The bandgap is 4.1 eV for barium metatantalate, 0 eV for tantalum(IV) telluride, 4.0 eV for terbium orthotantalate (TbTaO4) and 4.0 eV for SBT.